Laboratory data

Experiments find that C2H6O6 (P21/c, 295 K) has a highest zone-centre phonon of 3500 cm⁻¹.
Experiments find that Li2O (Fm-3m, powder, antifluorite) has a highest zone-centre phonon of 520 cm⁻¹.
Experiments find that WS1.64Se0.36 (P63/mmc, few layer, 2 layers, bilayer TMD alloy) has a highest zone-centre phonon of 413 cm⁻¹.
Experiments find that MnO2 (Fd-3m, powder, lambda, delithiated spinel) has a highest zone-centre phonon of 640 cm⁻¹.